Nb₃Rh has a bandgap of 0 eV. It is a metal.

For B₄Rh₄Tm, the bandgap is zero.

For CuRh₂Se₄, the bandgap is zero.

Mo₂Re is a metal, with no bandgap.

The bandgap of Al₆Re is 0 eV, as it is metallic.

Re is a metal (Eg = 0 eV).

TaReSi is metallic, so its bandgap is 0 eV.

Re₂Y is a metallic conductor, and has no bandgap.

For Re₂B, the bandgap is zero.

ReO₃ is a metallic conductor, and has no bandgap.